Some typical values of the bandgap are 0 eV for AlPt, 7.7 eV for Al₄SiO₈, 1.85 eV for AgAlSnSe₄, 0 eV for Zr₄Al₃, 0 eV for TaNi₂Al, 0 eV for Al₆Re, 0 eV for niobium trialuminide, 0 eV for lithium aluminide, 2.5 eV for aluminum telluride and 0 eV for Os₄Al₁₃.